Band-gap energy
- (TaSe4)2I: 0.26 eV
- cobalt(II) tantalate: 3.22 eV
- Ag2Ta4O11: 3.9 eV
- Ta2Ge: 0 eV
- PbTa2V2O11: 2.24 eV
- Ta2AlC: 0 eV